Table 1. Band gap of some solids
Material	E_g (eV)
TlSbP2S6	2.34
RuPAs	0.8
LiMgP0.83V0.17O4	3.9
BaNi2P2	0
Ag7PbP3S12	2.09
osmium diphosphide	1.2
tin hexaselenohypodiphosphate	1.73
Cd3PCl3	2.7
ruthenium tetraphosphide	0.38
GaP0.2As0.8	1.65